PrFe₄P₁₂ is a metal, with no band gap. The band gap of PrCu₂Si₂ is 0 eV, as it is metallic. For PrB₂Rh₂C, the band gap is zero. Polonium is metallic, so its band gap is 0 eV. Palladium diselenide has a band gap of 0.4 eV. Pb₂Pd is a metal, with no band gap.